SrCrO4
Band-gap energy: 2.44 eV

SmTaO4
Band-gap energy: 3.68 eV

NdCuTeO
Band-gap energy: 2.26 eV

Sr2NiWO6
Band-gap energy: 3.17 eV

CeSbSe2O
Band-gap energy: 0.6 eV

Ti0.995V0.005O2
Band-gap energy: 3.21 eV